U3Si2 is a metal, with no band gap.

CoU6 is a metal, with no band gap.

For U3Au3Sn4, the band gap is zero.

USn3 has a band gap of 0 eV. It is a metal.

UAsTe is a metal ($E_g$ = 0 eV).

UIr3B2 is a metal ($E_g$ = 0 eV).